Cs2NaFeCl6 is characterized by a band gap of 2.07 eV.

The valence and conduction bands of CsSnIBr2 are separated by approximately 1.65 eV.

$E_g$(CsDyZnS3) = 3.84 eV.

Cs2Ga2Se5 is known to have a band gap of 2.08 eV.

CsPbBr2.4Cl0.6 is a semiconductor with a band gap of 2.41 eV.

Cs2Cr3As3 is metallic, so its band gap is 0 eV.

Cs3Sb2I9 is characterized by a band gap of approximately 2.04 eV.

Cs2SnCl6 is characterized by a band gap of 3.9 eV.

Cs2TiBr6 has a band gap of about 1.8 eV.

CsBa2GeS4Cl has a band gap of 3.33 eV.